The band gap of USb is 0 eV, as it is metallic. USi₃ is metallic, so its band gap is 0 eV. What is the band gap of UCo₂Ge₂? It has none, as it is a metal. UO₂'s band gap is around 2.1 eV. The band gap of UIr₂Zn₂₀ is 0 eV, as it is metallic. The band gap in UO₃ amounts to around 2.3 eV.